Measured properties

LaMn2Ge2 (I4/mmm, for Mn, 2 K) was studied experimentally, and its ordered moment equals 3 μB.

As measured, Bi0.87Sr0.13FeO2.935 (R3c, for Fe, 300 K) is found to have an ordered moment of 3.95 μB.

CeMg3 (Fm-3m, powder, cubic BiF3-type, for Ce) was studied experimentally, and its ordered moment equals 0.59 μB.

As measured, Sb1.905Cr0.095Te3 (R-3m, doped, tetradymite, for Cr, 2 K) is found to have an ordered moment of 2.98 μB.

As measured, Cu2Te2Cl1.5Br0.5O5 (P-4, for Cu, 2 K) is found to have an ordered moment of 0.65 μB.

Ca2FeClO3 (P4/nmm, powder, for Fe, 4 K) was studied experimentally, and its ordered moment equals 3.89 μB.

As measured, UAlPt (P-62m, for U, 2 K) is found to have an ordered moment of 1.18 μB.

As measured, SrMnGe (P4/nmm, at a low temperature, by neutron diffraction, for Mn) is found to have an ordered moment of 3.29 μB.